LaWN3 exhibits a band gap of about 1.2 eV.

What is the band gap of LaNi2P2? It has none, as it is a metal.